- PbO2 (P42/mnm): Largest fraction x of Pb replaced by V that keeps the rutile structure, in the hydroxyl-bearing solid solution Pb1-xVxO2-x(OH)x made from humid beta-PbO2 and V2O5 at 200 to 250 degC (PbV6O16 forms at higher V contents): value (experimental) 0.3 V atoms per cation site